Table 8. Gap of some solids
Material	E_g (eV)
Ca2FeOsO6	1.2
Fe2O3	2.2
CrFeAs	0
Ba2FeSbS5	0.95
PbFe0.5Nb0.5O3	2.67
GaFeO3	2.7
YFe2Ge2	0
FeS	0.1
TaFeSb	0.53
Sc3FeC4	0